| compound | value [1], measured |
|---|---|
| Os (P63/mmc, 300 K): Mode Grüneisen parameter -dln(omega)/dln(V) of the Raman-active E2g phonon at 300 K, from its initial shift under hydrostatic pressure and a bulk modulus of 400 GPa; positive means the mode stiffens on compression | 1.77 |
| C10H8 (P21/c, 295 K): Pressure derivative K' = dK/dP of the bulk modulus at zero pressure, from a third-order Birch-Murnaghan fit to volumes up to 50.7 GPa (with K0 = 8.4 GPa); positive = stiffens under pressure | 5.5 |
| MgCO3 (R-3c, powder, calcite-type rhombohedral, 300 K): K0' with K0 = 108 GPa, third-order Birch-Murnaghan fit | 4.6 |
| Zn(CN)2 (Pn-3m, powder, cubic, head-to-tail disordered cyanide, 250 K): B0' at zero pressure, third-order Birch-Murnaghan | -9 |
| Ca3Ru2O7 (Cmc21, bilayer Ruddlesden-Popper, orthorhombic Bb2_1m): nu_ac = -eps_c/eps_a, out-of-plane, stress along a | 0.2 |
| CaFeSi2O6 (C2/c, monoclinic clinopyroxene, 300 K): K0', third-order Birch-Murnaghan fit | 4.3 |
| RbBr (Fm-3m): Static dielectric constant of RbBr after the change from rocksalt to the CsCl-type structure, at the transition pressure of 4600 kg/cm2 (about 0.45 GPa); it rises from 4.65 in the rocksalt structure at the same pressure | 6.5 |
| CaMoO4 (I41/a): EPR g factor perpendicular to the c axis (gx = gy) of an isolated Gd3+ ion (spin S = 7/2) on the Ca site of CaMoO4, dilute limit (0.015 wt% Gd2O3 in the melt) | 1.9917 |